Consider YTaO4, which has a band gap of 5.1 eV.

Take the band gap of RbTaN2 to be about 2.5 eV.

MnTa3S6 has a band gap of 0 eV. It is a metal.

NiTa2 has no band gap: it is a metal.

SrSiN2 exhibits a band gap of around 4.2 eV.

Sr0.95La0.05TiO3 has a band gap of 3.02 eV.